Going from Cu(OH)Cl to Cu2ZnSiS4, the bandgap rises from 2.4 eV to 3.04 eV.

Li2CuMo2O8 is a semiconductor with a bandgap of 1.54 eV.

CuLa3GeSe7 has a 2.0 eV bandgap.

KHfCuS3 is a semiconductor. Its bandgap is about 1.7 eV.

For SrCuSF, the bandgap is 3.1 eV.

It takes about 0.12 eV to lift an electron across the bandgap of EuCu3Fe4O12.

UCu2Sn has a bandgap of 0 eV. It is a metal.

BiCu is a metallic conductor, and has no bandgap.

Cu3Pt is a metal, with no bandgap.